Table 2. Gap of some solids
Material	Eg (eV)
lithium gallium disulfide	4.15
Hg3Li	0
Li2Co(WO4)2	2.96
Rb2LiVO4	3.8
lithium metagermanate	6.0
lithium fluoride (LiF)	13.7
LiGa0.55In0.45Te2	1.84
LiLu(MoO4)2	3.58
LiMgVO4	3.43
trilithium phosphate	8.0